CdAs2
Band-gap energy: 1.0 eV

Cd2P3Cl
Band-gap energy: 1.87 eV

CsCdBr3
Band-gap energy: 4.1 eV

Cd5Te4Se
Band-gap energy: 1.43 eV

Cd0.2595Hg0.7405Te
Band-gap energy: 0.16 eV

CdSnSCl2
Band-gap energy: 2.87 eV